The gap is 5.3 eV for Ho2O3 and 1.31 eV for MnV2O6.